Experimental results

| composition | unit cell, measured |
|---|---|
| C5H2I (P21/c, 150 K) | 15.63 Å³ per atom |
| LuCrO4 (I41/amd) | a = 7.019 Å, c = 6.19 Å |